CsPbBrCl2 exhibits an energy gap of approximately 2.88 eV. For CsInSn2Se6, the energy gap is 1.78 eV. Cesium monoxide (Cs2O) has a 2.0 eV energy gap. The valence and conduction bands of dicesium uranium hexachloride (Cs2UCl6) are separated by approximately 3.17 eV.